Reported measurements

composition, source, highest zone-centre phonon [cm⁻¹]
"RbAgC2 (P4/mmm, powder)", experimental, 1961
"CuMnO2 (C2/m, powder)", experimental, 688.7
"Sb2Te3 (R-3m, film, layered quintuple-layer crystal)", experimental, 167.2
"FePS3 (C2/m, 295 K)", experimental, 579